Table 7. Band-gap energy of some solids
Material	E_g (eV)
Zn0.9Ge0.9Ga0.2N2	3.05
Mg2PN3	5.0
CsHgNCl2O3	3.1
NaH4C3N3O4	5.06
copper tetracyanonickelate (CuNi(CN)4)	2.7
Pb0.975Na0.025Se0.5S0.25Te0.25	0.28
Na(FeSb3)4	0
common salt (NaCl)	8.7
NaBiMoWO8	3.24
Na2Cr3As3	0